Some typical values of the band gap are 0 eV for MnU6, 0 eV for AlPtU, 0 eV for URuAl, 0 eV for URuGa, 0 eV for UMn2 and 0 eV for UPt5.